Cu1.85Zn0.66Cd0.44SnS4.1 has a band gap of about 1.41 eV. E_g(RbTaGeS5) = 1.92 eV. The conduction band of Cs2Ga2S5 lies about 2.91 eV above its valence band. BaSn2S5's band gap is 2.35 eV. Rhodium sesquisulfide (Rh2S3) possesses a band gap of 0.8 eV. KBiS2 (alloy) is known to have a band gap of 1.23 eV. Nb3S4 is metallic, so its band gap is 0 eV. Another example is rhenium sulfide selenide, with a band gap of 1.39 eV. Take the band gap of Cu2MgSn3S8 to be 1.65 eV. With a band gap of 1.45 eV, Cu2CdGeS0.8Se3.2 is a semiconductor.